It takes 3.05 eV to lift an electron across the band gap of LiBa2InS4.

Consider BaCuSF, which has a band gap of approximately 3.2 eV.

The band gap in Ga4SnS7 amounts to 3.1 eV.

For La4Ge3S6O6, $E_g$ = 3.67 eV.

$E_g$(CsGaSnS4) = 3.02 eV.

ZnSc2S2.8Se1.2 is a semiconductor. Its band gap is around 1.83 eV.